Li2In2SiS6 exhibits a forbidden gap of about 3.61 eV.

Hg3Li is a metallic conductor, and has no forbidden gap.

Li5AlSe4 has a 3.65 eV forbidden gap.

For Li2Ti6O13, the forbidden gap is 3.52 eV.

For Li2IrO3, $E_g$ = 0.34 eV.

The accepted value for the forbidden gap of Li2MgSnSe4 is 2.62 eV.